Take the energy gap of barium molybdate to be around 4.43 eV. Magnesium tungstate (MgWO4) has a wider energy gap (4.06 eV) than potassium metavanadate (KVO3) (3.1 eV). Ca5Mg4(VO4)6 has an energy gap of 2.59 eV. Ytterbium ferrite (YbFeO3)'s energy gap is about 2.1 eV. Bismuth stannate (Bi2Sn2O7) and Mg0.27Zn0.73O have energy gaps of 2.75 and 3.92 eV, respectively. For distrontium iridium tetroxide, Eg = 0.62 eV. For BiSbYO4Cl, Eg = 2.35 eV. Take the energy gap of tungstyl chloride (WO2Cl2) to be 2.8 eV.